$E_g$(CsEuCl₃) = 2.91 eV. CsPbBr1.2Cl1.8 ($E_g$ = 2.65 eV) is a semiconductor. For Cs3Bi0.8Sb1.2Br9, the bandgap is approximately 2.45 eV. Cs₂Ga₂S₅ has a bandgap of approximately 2.91 eV. CsCdCl₃ has a wider bandgap (4.75 eV) than CsSbS₆ (2.25 eV). How wide is the bandgap in Cs₅Cu₃Cl₆I₂? It's 3.74 eV. Cs₃Cu₂I₅'s bandgap is 3.8 eV. Take the bandgap of Cs₂AgBr₂I to be about 3.53 eV. Another example is Cs₂TeBr₆, with a bandgap of 2.2 eV.